| Compound | Eg (eV) |
|---|---|
| PbSb | 0 |
| Pb₂BO₃Br | 3.33 |